Values from experiment

formula, source, unit cell
"Ni3V2O8 (Cmce, powder, orthorhombic kagome staircase, Cmca setting, 300 K)", lab-measured, "a = 5.928 Å, b = 11.384 Å, c = 8.241 Å"
"Na2MoO4 (Fd-3m, 298 K)", lab-measured, a = 9.108 Å
FeH7SO8 (P-1), lab-measured, 10.19 Å³ per atom
"LiCu3TiTe4 (P-43m, 293 K)", lab-measured, a = 5.983 Å
"Ce2NiGa12 (P4/nbm, 298 K)", lab-measured, c = 15.506 Å
"ZrCo0.9Ir0.1Sb (F-43m, 295 K)", lab-measured, a = 6.096 Å
Li2Mn0.95Ru0.05O3 (C2/m), lab-measured, "a = 4.944 Å, b = 8.561 Å, c = 5.037 Å"
PaIr3 (Pm-3m), lab-measured, "a = 4.047 Å, 16.57 Å³ per atom"